The conduction band of Ag2ZrF2(SeO3)2 lies about 3.12 eV above its valence band.

The band gap of Ag3SbS3 is 1.8 eV.

The accepted value for the band gap of Ag6Ge10P12 is around 0.76 eV.

AgNbO3's band gap is around 2.8 eV.

The band gap of AgGaSiSe4 is 2.63 eV.

For Pb10Ag3Sb11S28, E_g = 1.39 eV.

For AgTh2, the band gap is zero.

For AgCrO2, the band gap is 1.68 eV.

It takes around 0.16 eV to lift an electron across the band gap of MgAgSb.

The valence and conduction bands of KAg3Se2 are separated by 1.0 eV.